Experimental results

## NbBO4 (I41/amd)
Lab-measured results
unit cell: a = 6.21 Å, c = 5.48 Å, 8.8 Å³ per atom

## Ag2H5C6SClO5 (P21/c, 295 K)
Lab-measured results
unit cell: 12.4 Å³ per atom

## CuZn2InS4 (F-43m, 298 K)
Lab-measured results
unit cell: a = 5.48 Å

## Y2Be2SiO7 (P-421m)
Lab-measured results
unit cell: a = 7.28 Å, c = 4.75 Å, 10.5 Å³ per atom

## PrZn (Pm-3m)
Lab-measured results
unit cell: a = 3.67 Å, 24.7 Å³ per atom

## TlMnF3 (Pm-3m)
Lab-measured results
unit cell: a = 4.26 Å

## Tl2PtC4N4 (P21/c)
Lab-measured results
unit cell: 19.7 Å³ per atom

## MnSbPt (F-43m)
Lab-measured results
unit cell: a = 6.2 Å, 19.9 Å³ per atom

## CoZnV4O8 (Fd-3m)
Lab-measured results
unit cell: a = 8.38 Å

## Fe3PO7 (R3m)
Lab-measured results
unit cell: a = 8.01 Å, c = 6.86 Å, 11.5 Å³ per atom

## BiPS4 (Ibca)
Lab-measured results
unit cell: a = 10.6 Å, b = 11.11 Å, c = 19.66 Å, 24.1 Å³ per atom

## SrNi12B6 (R-3m)
Lab-measured results
unit cell: c = 7.46 Å